MnC2(SN)2 possesses a band gap of 4.2 eV.

The accepted value for the band gap of Na2MnGe2Se6 is 1.93 eV.